Table 3. Band gap of some solids
Material	$E_g$ (eV)
Sn (white)	0
K2Na2Sn3S8	2.38
CdTl2SnSe4	1.39
Ge0.946Sn0.054	0.61
MgSrSnSe4	1.8
Ge0.914Sn0.086	0.59
zinc metastannate	3.5
UCu2Sn	0
Ca2SnS4	2.32
Ce3Sn7	0